Researchers measured Cu4Bi5PbS11 (C2/m) and found that its unit cell is 22.4 Å³ per atom. When Cs3Cr2Br9 (P63/mmc) is measured, the unit cell is a = 7.51 Å, c = 18.7 Å, 32.6 Å³ per atom. Researchers measured MoO2 (P21/c, monoclinic distorted rutile, (monoclinic setting) and found that its unit cell is b = 4.84 Å. Researchers measured PrCoAsO (P4/nmm, polycrystal, 295 K) and found that its unit cell is a = 4.01 Å, c = 8.35 Å.